Table 8. Band gap of some solids
Material	E_g (eV)
nickel hexathiohypodiphosphate (NiPS3)	1.6
ScV0.5P0.5O4	3.46
thorium(IV) phosphide	0.43
NaB3P2S10	3.42
zinc silicon phosphide	2.1
potassium pentadecaphosphide (KP15)	1.8
palladium diphosphide	0.65
RbPbPSe4	2.07
Ag1.5Cu1.5PS4	2.37
CsPbPSe4	2.08